Values from experiment

In the laboratory, SnMo3 (Pm-3n) shows a unit cell of a = 5.094 Å. According to lab measurements, NdAgAs2 (Pnma, powder) has a unit cell of c = 4.047 Å. In the laboratory, Ba7Li2P12Pb2O40 (P-1, 296 K) shows a unit cell of 14.33 Å³ per atom. In the laboratory, K2Mg2S3O12 (P213) shows a unit cell of a = 9.919 Å, 12.84 Å³ per atom. According to lab measurements, TiCoSi (Pnma, powder) has a unit cell of a = 6.1 Å. In the laboratory, Fe1.76Ni0.24SiO4 (Pnma) shows a unit cell of b = 6.075 Å. According to lab measurements, K2ReCl6 (P21/c, powder, 15 K) has a unit cell of a = 6.88 Å. In the laboratory, C5H4I2N2 (P-1, 100 K) shows a unit cell of 15.73 Å³ per atom. In the laboratory, TaN (Fm-3m, film) shows a unit cell of a = 4.38 Å. In the laboratory, La0.8Sr0.2TiO3 (Pnma) shows a unit cell of b = 7.885 Å. According to lab measurements, SrV2CuO7 (Pnma) has a unit cell of a = 14.47 Å, b = 5.47 Å, c = 7.42 Å, 13.35 Å³ per atom. In the laboratory, MoF5 (C2/m) shows a unit cell of 14.65 Å³ per atom. According to lab measurements, Li2O (Fm-3m) has a unit cell of a = 4.627 Å, 8.26 Å³ per atom. In the laboratory, Bi2PdO4 (I4cm) shows a unit cell of a = 8.623 Å, c = 5.909 Å, 15.69 Å³ per atom. In the laboratory, TlBiP2S7 (P21/c, 273 K) shows a unit cell of 24.09 Å³ per atom. According to lab measurements, TaAs (I41md, powder, tetragonal NbAs-type, 300 K) has a unit cell of a = 3.437 Å, c = 11.646 Å.